E_g(Cu3TaS4) = 2.75 eV.

RuS1.95 is a semiconductor whose band gap is about 1.36 eV.

What is the band gap of Ni3Sn2S2? It has none, as it is a metal.

E_g(PbGa2S4) = 2.38 eV.

LiBa2GaS4's band gap is 3.54 eV.

LaFS0.11Se0.89's band gap is 2.23 eV.